Some typical values of the band gap are 0 eV for AsRh, 0 eV for CeRh3B2, 1.2 eV for RhAsS, 0 eV for CeRhAl4Si2, 0 eV for B4Rh4Th and 0 eV for TiRh3.